Cu3TiO4 (Eg = 2.15 eV) is a semiconductor. Cu1.95Zn1.00Ge0.37Si0.64Se4 has a 1.78 eV bandgap. Another example is GaCuO2 (Pna21), with a bandgap of approximately 1.47 eV. Consider CuSeO3, which has a bandgap of about 3.9 eV. Consider Sr2Cu(ClO)2, which has a bandgap of around 2.0 eV. How wide is the bandgap in La5Cu6.33O4S7? It's 2.0 eV.